{"formula": "K3VCO8 (Cm, 296 K)", "source": "lab-measured", "unit cell": "15.14 Å³ per atom"}
{"formula": "CoPt3 (Fm-3m)", "source": "lab-measured", "unit cell": "a = 3.863 Å"}
{"formula": "CoSi (P213, powder, cubic B20, 300 K)", "source": "lab-measured", "unit cell": "a = 4.442 Å"}
{"formula": "NaSrCo2F7 (Fd-3m, 300 K)", "source": "lab-measured", "unit cell": "a = 10.577 Å"}
{"formula": "Ca3(PO4)2 (R-3m, powder, 300 K)", "source": "lab-measured", "unit cell": "a = 5.251 Å, c = 18.692 Å"}
{"formula": "Na2CuP (Cmcm)", "source": "lab-measured", "unit cell": "a = 8.67 Å, b = 6.98 Å, c = 5.3 Å"}
{"formula": "Sb4S5Cl2 (Pnma)", "source": "lab-measured", "unit cell": "a = 10.63 Å, b = 9.489 Å, c = 11.143 Å, 25.54 Å³ per atom"}
{"formula": "CaO (Fm-3m, 298 K)", "source": "lab-measured", "unit cell": "a = 4.811 Å, 13.92 Å³ per atom"}